Cs₃BAs₂ and Cs2SnCl5.11Br0.89 have band gaps of 1.8 and 4.42 eV, respectively.

Another example is Cs2SnCl2.57Br3.43, with a band gap of 3.51 eV.

With a band gap of about 8.3 eV, CsCl is an insulator.

Take the band gap of Cs₂Sn₂S₆ to be 2.44 eV.

CsCdTmTe₃ is a semiconductor. Its band gap is about 2.01 eV.

How wide is the band gap in CsSn0.66Ge0.34Br3? It's 1.9 eV.

CsGeI₃ is characterized by a band gap of 1.6 eV.

CsCdCl₃ has a 4.75 eV band gap.

With a band gap of approximately 2.12 eV, CsZnLaTe₃ is a semiconductor.